| Crystal | Band gap (eV) |
|---|---|
| RbPb₂Cl₂Br₃ | 3.62 |
| RbPbPSe₄ | 2.07 |
| Pb₂Pd | 0 |
| KPb₂Br₅ | 4.12 |
| PbSnF₄ | 3.5 |
| CsPb₂Br₅ | 3.4 |
| PbCO₃ | 4.4 |
| Pb0.9Cd0.1I2 | 2.4 |
| Pb₄SeBr₆ | 1.6 |
| InPb | 0 |